Laboratory data

Q: What unit cell has been measured for BaSr2Mn2Si4O14 (C2)?
A: 12.6 Å³ per atom.

Task: give the experimental result for H11PtC6N3Cl2O (P21/c, 120 K).
Answer: unit cell 10.8 Å³ per atom

Q: What unit cell has been measured for K2SbPO6 (Pnma)?
A: a = 9.43 Å, b = 5.89 Å, c = 11.03 Å, 15.3 Å³ per atom.

Q: What unit cell has been measured for PbF4 (I4/mmm, powder)?
A: c = 8.06 Å.

Task: give the experimental result for Ca3Ge2As4 (P21/c).
Answer: unit cell 24.4 Å³ per atom

Task: give the experimental result for Na6MnS4 (P63mc).
Answer: unit cell a = 9 Å, c = 6.95 Å, 22.1 Å³ per atom

Task: give the experimental result for LiB3O5 (Pna21, 293 K).
Answer: unit cell a = 8.44 Å, b = 7.38 Å, c = 5.14 Å, 8.9 Å³ per atom

Q: What unit cell has been measured for Ti0.885Cr0.112O0.0018 (Im-3m, 295 K)?
A: a = 3.22 Å.

Q: What unit cell has been measured for Mo6Ga31 (P21/c, powder, monoclinic)?
A: a = 9.37 Å, b = 16.18 Å, c = 16.48 Å.

Task: give the experimental result for SrHCl (P4/nmm).
Answer: unit cell a = 4.11 Å, c = 6.96 Å, 19.6 Å³ per atom

Task: give the experimental result for NiH12SO10 (P41212).
Answer: unit cell a = 6.79 Å, c = 18.3 Å, 8.8 Å³ per atom

Q: What unit cell has been measured for Sr11Ti10O31 (I4/mmm, film, 50 nm)?
A: c = 82.95 Å.

Q: What unit cell has been measured for Bi10Fe6Ti3O30 (Aea2, ceramic, Aurivillius, m = 9, orthorhombic B2cb)?
A: c = 83.9 Å.

Q: What unit cell has been measured for YMn0.24Ge2 (Cmcm)?
A: a = 4.1 Å, b = 15.86 Å, c = 3.99 Å.

Q: What unit cell has been measured for Ga (C2/c, 248 K)?
A: 18.5 Å³ per atom.

Task: give the experimental result for Ca5As3O12F (P-1).
Answer: unit cell 13.5 Å³ per atom

Q: What unit cell has been measured for BaHfS3 (Pnma, powder)?
A: a = 7.02 Å, b = 9.93 Å, c = 7 Å.

Q: What unit cell has been measured for PrAgAs2 (Pnma)?
A: a = 21.07 Å, b = 4.02 Å, c = 4.08 Å, 21.6 Å³ per atom.

Task: give the experimental result for CuH4Cl2O2 (Pmna).
Answer: unit cell a = 8.1 Å, b = 3.76 Å, c = 7.43 Å, 12.6 Å³ per atom

Task: give the experimental result for Zr4Mn3Ni5 (Fd-3m).
Answer: unit cell a = 7.04 Å

Task: give the experimental result for KUF6 (C2/m, 100 K).
Answer: unit cell c = 5.57 Å

Task: give the experimental result for CoGe (C2/m).
Answer: unit cell a = 11.65 Å, b = 3.81 Å, c = 4.95 Å

Q: What unit cell has been measured for Bi2SeO2 (I4/mmm)?
A: a = 3.89 Å, c = 12.21 Å.

Q: What unit cell has been measured for Nb2In0.5Sn0.5C (P63/mmc, 293 K)?
A: a = 3.2 Å, c = 14.07 Å.

Task: give the experimental result for VBrO (Pmmn).
Answer: unit cell a = 3.38 Å, b = 3.77 Å, c = 8.43 Å, 17.9 Å³ per atom

Q: What unit cell has been measured for EuRhIn (Pnma)?
A: b = 4.34 Å.

Q: What unit cell has been measured for Ca3Al2N4 (P21/c, 293 K)?
A: 13.7 Å³ per atom.

Task: give the experimental result for SrBPO5 (P3221).
Answer: unit cell a = 6.88 Å

Q: What unit cell has been measured for Na3HoCl6 (P21/c, 293 K)?
A: 25.4 Å³ per atom.

Q: What unit cell has been measured for C21H21NO4 (P-1, 173 K)?
A: 9.5 Å³ per atom.

Task: give the experimental result for C7H5Cl2N3 (P-1, 100 K).
Answer: unit cell 12.0 Å³ per atom

Task: give the experimental result for TaNO (C2/m).
Answer: unit cell 13.5 Å³ per atom